Cs3Bi2Br4.44I4.56's band gap is around 2.13 eV.

The band gap of Cs2SnI2Cl2 is 2.62 eV.

How wide is the band gap in CsInSn2Se6? It's around 1.78 eV.

The band gap of cesium magnesium chloride (CsMgCl3) is approximately 8.5 eV.

What is the band gap of CsYSiS4? It is 3.8 eV.

Going from Cs2AgF4 to CsH3(SeO3)2, the band gap rises from 2.2 eV to 4.77 eV.

Cs2Cr3As3 is a metal, with no band gap.

What is the band gap of CsPbBr2.7Cl0.3? It is 2.36 eV.

Cs3Sb0.26Bi1.74Cl9 is a semiconductor with a band gap of 2.95 eV.